Thallium indium ditelluride exhibits a band gap of 0.86 eV.

The valence and conduction bands of Bi2Te2.1Se0.9 are separated by about 0.33 eV.